Experiment gives AgBr (Fm-3m, for an interstitial silver ion, for Ag) a migration barrier of 0.05 eV. Experiments find that Li2O2 (P63/mmc, an activation energy that may include making the defects, from 423 to 473 K, from the ionic conductivity, on a polycrystal, for Li) has a migration barrier of 0.95 eV. Experiments find that Li3AlN2 (Ia-3, an activation energy of conduction, which may include making defects, from the ionic conductivity, for Li) has a migration barrier of 0.539 eV.